| Compound | Energy gap (eV) |
|---|---|
| SnS0.8Se1.2 | 1.53 |
| Y₂S₃ | 2.58 |
| SbTeI | 1.28 |
| NiMnSb | 0 |